| Crystal | $E_g$ (eV) |
|---|---|
| PuRu₂ | 0 |
| plutonium monosulphide (PuS) | 0.24 |
| RbBiGeS₄ | 2.23 |
| RbBiS₂ | 1.36 |
| RbSnAsS₅ | 2.07 |
| RbPb₂Br₄I | 2.94 |
| RbNdTa₂O₇ | 4.54 |
| rubidium telluride | 3.3 |
| Rb₂CuCl₂Br₂ | 1.88 |
| RbSb | 0.88 |